Laboratory data

Experiments find that Zr2Ir (I4/mcm, tetragonal CuAl2 type, 300 K) has a unit cell of c = 5.66 Å.
Experiment gives FeBiSbS4 (Pnma) a unit cell of a = 11.413 Å, b = 3.759 Å, c = 14.164 Å, 21.70 Å³ per atom.
Experiments find that CeAgAl3 (Cmcm) has a unit cell of a = 6.205 Å, b = 10.837 Å, c = 6.118 Å.
Experiments find that Na0.98K0.02CN (Pmmn, 5 K) has a unit cell of a = 3.647 Å, b = 5.482 Å, c = 4.824 Å.
Experiment gives CH3ON5 (P-1, 153 K) a unit cell of 8.73 Å³ per atom.
Experiments find that V4FeCoO8 (I41/amd, 10 K) has a unit cell of a = 5.958 Å, c = 8.479 Å.
Experiments find that RbFe2Se3 (Cmcm) has a unit cell of a = 9.507 Å, b = 11.583 Å, c = 5.638 Å.
Experiment gives Ni0.97Fe0.03O (Fm-3m, film) a unit cell of a = 4.17 Å.
Experiment gives GdZnPb (P63/mmc, powder) a unit cell of a = 4.551 Å, c = 16.042 Å.
Experiments find that LiBH8C6O6 (P21, 293 K) has a unit cell of 10.10 Å³ per atom.
Experiment gives EuAl4Ir2 (P4/ncc, 295 K) a unit cell of a = 7.918 Å.
Experiments find that PH3O4 (P212121, 295 K) has a unit cell of a = 4.649 Å, b = 8.558 Å, c = 14.508 Å, 9.02 Å³ per atom.